The valence and conduction bands of Ga2Te3 are separated by approximately 1.1 eV. How wide is the energy gap in Gd3Sc2Ga3O12? It's about 6.4 eV. CsGaS3 has an energy gap of 2.78 eV. CuGaSSe is a semiconductor. Its energy gap is 2.08 eV. Ga2S3 is a semiconductor whose energy gap is 2.84 eV. Ga0.8In1.2Se3 is a semiconductor with an energy gap of approximately 2.19 eV.